CsPbBr2.4Cl0.6 exhibits a band gap of about 2.41 eV.

BiOCl's band gap is 3.22 eV.

CsPbBr2.1Cl0.9 has a 2.47 eV band gap.

For CsPb2Cl1.77Br3.23, Eg = 3.91 eV.

Na3Sn2ClF6 has a band gap of around 3.88 eV.

How wide is the band gap in Hg4BiSe2Cl5? It's around 2.53 eV.